SnCl2's band gap is 3.9 eV.

SrCl2 is known to have a band gap of 7.5 eV.

The band gap in Sr2Cu(ClO)2 amounts to 2.0 eV.

CsPb2Cl3.57Br1.43 is a wide-gap material with a band gap of 4.1 eV.